Reported measurements

- CdS (F-43m, nanostructure): Pressure at which undoped zinc-blende CdS nanocrystals transform to the rock-salt phase on compression (nanocrystals, not bulk; the transition is reversible): value (experimental) 4.89 GPa
- NbS2 (R3m, 3-layer polytype, powder): Zero-pressure bulk modulus, -V dP/dV, from a third-order Birch-Murnaghan fit of cell volume against pressure up to 14 GPa (V0 = 174 A^3, B' = 8.6), with no phase transition in that range; uncertainty 1 GPa: value (experimental) 57 GPa
- CaO (Fm-3m, powder, 485 K): Zero-pressure bulk modulus of CsCl-type (B2, Pm-3m) CaO at 485 K, 136 ± 20 GPa from a fit to high-pressure volumes with K' fixed at 4; rocksalt CaO has 123 GPa at 488 K (K' fixed at 3.6) in the same study: value (experimental) 136 GPa
- Cs4PbBr6 (R-3c, trigonal, 300 K): trigonal phase to high-pressure phase, from disappearance of Raman line: value (experimental) 3 GPa
- Ba2TaBiO6 (R-3, powder): Pressure by which compression has converted Ba2BiTaO6 from the ambient rhombohedral R-3 structure to the monoclinic I2/m (C2/m) structure; quoted as 'up to' this pressure, so an upper bound on the transition pressure: value (experimental) 4 GPa
- CePd2P2 (I4/mmm, ThCr2Si2-type tetragonal): disappearance of ferromagnetic order without structural change: value (experimental) 12 GPa
- Ca (Fm-3m, powder): Upper end of the pressure interval (19.3 to 20.4 GPa) in which fcc Ca was seen to transform to bcc Ca on quasi-hydrostatic compression in helium at room temperature: value (experimental) 20.4 GPa
- FeSe (Cmme, powder, 50 K): Bulk modulus of the orthorhombic phase at 50 K, from a linear fit of volume against pressure over 0-0.6 GPa: value (experimental) 33 GPa
- CdAl2S4 (I-4): Pressure above which the defect chalcopyrite phase transforms to disordered rocksalt on compression: value (experimental) 9 GPa
- Ba2BiSbO6 (R-3, powder): Approximate applied pressure (compression in a high-pressure powder experiment, not biaxial strain) at which rhombohedral R-3 Ba2BiSbO6 transforms to monoclinic I2/m, the octahedral tilt pattern changing from a-a-a- to a0b-b- as pressure rises: value (experimental) 4 GPa
- BaS (Fm-3m, powder): Pressure at which BaS transforms on compression from rocksalt (B1) to the CsCl type (B2, Pm-3m): 6.5 GPa; the CsCl phase then persists to at least 89 GPa: value (experimental) 6.5 GPa
- LaRu2P2 (I4/mmm, ThCr2Si2-type tetragonal to collapsed tetragonal, 160 K): tetragonal to collapsed tetragonal transition at 160 K: value (experimental) 3.9 GPa
- FeCO3 (R-3c, magnesite-structured (calcite type), 300 K): high-spin to low-spin crossover of Fe2+: value (experimental) 43 GPa
- EuO (Fm-3m, powder, NaCl (B1) to isostructural B1'): isostructural volume collapse of about 0.5% (B1 to B1'): value (experimental) 35 GPa
- MoSe2 (P63/mmc, powder): Shrinkage of the cell volume of 2H-MoSe2 under pressure, given as the zero-pressure isothermal bulk modulus K0 = -V dP/dV of a third-order Birch-Murnaghan fit to volumes up to 35.9 GPa (K' = 11.6): value (experimental) 45.7 GPa
- FeS (P21/c, powder, monoclinic FeS III to orthorhombic FeS VI): FeS III to FeS VI, approximate boundary observed after laser heating: value (experimental) 40 GPa
- BeS (F-43m, powder, 295 K): Equilibrium pressure of the reversible first-order transition of BeS from zinc blende to the NiAs type at room temperature, taken midway between the onsets on loading and unloading (uncertainty 8 GPa); the NiAs type is the stable phase above it: value (experimental) 51 GPa
- Ba(NiAs)2 (I4/mmm): Critical pressure at which the low-temperature triclinic distortion and charge order of BaNi2As2 end abruptly, coinciding with a collapse of the tetragonal cell seen at 300 K (uncertainty 0.5 GPa): value (experimental) 9 GPa
- C5H9NO3S (P1): Approximate hydrostatic pressure above which the thiol S-H...O hydrogen bond in N-acetyl-L-cysteine becomes bifurcated, as the thiol H atom shifts continuously from a carboxyl to a carbonyl acceptor (no phase transition up to 6.2 GPa): value (experimental) 1.5 GPa
- In2Au (Fm-3m): Pressure at which AuIn2 becomes amorphous on compression, after keeping its fluorite structure to 23 GPa with steadily broadening diffraction lines: value (experimental) 24 GPa
- TiH2 (I4/mmm): Zero-pressure bulk modulus K0 = -V dP/dV of tetragonal I4/mmm TiH2, from a Birch-Murnaghan fit of cell volume against pressure up to 34 GPa (fitted with K0' = 6; uncertainty 14 GPa): value (experimental) 146 GPa
- HgS (P3121, powder): Approximate pressure at which the band gap of cinnabar HgS, which narrows on compression, is assigned as changing from direct (below) to indirect (above): value (experimental) 8 GPa
- Cr (Im-3m, powder, 295 K): Bulk modulus K0 at zero pressure, from a third-order Birch-Murnaghan fit to the room-temperature volume of bcc Cr under quasi-hydrostatic pressure from 0 to 131 GPa (fitted with K0' = 4.74 and V0 = 24.08 A^3 per two-atom cell): value (experimental) 185 GPa
- VO2 (P42/mnm, powder, 383 K): Volume compression of rutile VO2 under hydrostatic pressure at 383 K, given as the zero-pressure bulk modulus B0 = -V dP/dV (positive: the cell shrinks). Birch-Murnaghan fit of the rutile phase below about 13.7 GPa, with B0' fixed at 4 and V0 = 59.75 A^3 per two-formula cell: value (experimental) 190 GPa